For beryllium selenide, $E_g$ = 4.2 eV. What is the forbidden gap of Zn0.59Be0.41Se? It is around 3.64 eV. How wide is the forbidden gap in beryllia? It's 10.6 eV. Cu2BaSiSe4 is a semiconductor whose forbidden gap is about 2.62 eV. K2BaSnS4 is known to have a forbidden gap of about 3.09 eV. How wide is the forbidden gap in Ba2SnSe3F2? It's 2.49 eV. For BaZnGeSe4, the forbidden gap is around 2.46 eV. Barium triselenide exhibits a forbidden gap of 1.6 eV. BaHgSnS4 and barium molybdate(VI) (BaMoO4) have forbidden gaps of 2.77 and 4.43 eV, respectively.